Laboratory data

[experimental] FeSe (P4/nmm, in the orthorhombic phase below about 87 K): magnetic order = none
[experimental] Mn5SiC (Cmc21, at 4 K, by neutron diffraction, on a powder): magnetic order = ferrimagnetic
[experimental] CaV2O4 (Pnma, doubling the 10.7 Å and 3.0 Å axes, at 4.2 K, by neutron diffraction, on a polycrystal): magnetic order = antiferromagnetic
[experimental] Mn2Mo3O8 (P63mc, polar hexagonal): magnetic order = ferrimagnetic
[experimental] DyNi2P2 (I4/mmm, of the Dy moments, with k = (1/2, 0, 1/2), by neutron diffraction, on a powder, at low temperature, for Dy): magnetic order = antiferromagnetic
[experimental] ErMn2O5 (Pbam, orthorhombic RMn2O5 type, commensurate magnetic phase, 25 K): magnetic order = antiferromagnetic
[experimental] Sr2FeClO3 (P4/nmm, with k = (1/2, 1/2, 0), at 4 K, by neutron diffraction, on a powder): magnetic order = antiferromagnetic
[experimental] CrNb4S8 (P63/mmc, at 4.2 K): magnetic order = antiferromagnetic
[experimental] EuRhSi3 (I4mm, of the Eu moments, at 2 K, from the magnetisation, on a single crystal, for Eu): magnetic order = antiferromagnetic
[experimental] CeFeSi (P4/nmm, a Pauli paramagnet, by magnetic susceptibility): magnetic order = none
[experimental] Cu2Ge2Ho (I4/mmm, by neutron diffraction): magnetic order = antiferromagnetic
[experimental] CeAuBi2 (P4/nmm, tetragonal P4/nmm, 2.8 K): magnetic order = antiferromagnetic
[experimental] GaMn (P4/mmm): magnetic order = ferromagnetic
[experimental] TbFe3(BO3)4 (P3121, low-temperature trigonal P3_121): magnetic order = antiferromagnetic
[experimental] CoIn8Y2 (P4/mmm, on a polycrystal): magnetic order = none
[experimental] InNiTm (P-62m, of the Tm moments, in an incommensurate pattern, by neutron diffraction, on a polycrystal, at low temperature, for Tm): magnetic order = antiferromagnetic